| Crystal | Bandgap (eV) |
|---|---|
| GaPO4 | 7.1 |
| Cs4GeP4Se12 | 2.0 |
| AgBi(PSe3)2 | 1.4 |
| TlSbP2S6 | 2.34 |